| Material | Band gap (eV) |
|---|---|
| V5O9 | 0.2 |
| Bi0.5Y0.5VO4 | 2.7 |
| YVO3 | 1.7 |
| GaV4Se8 | 0.17 |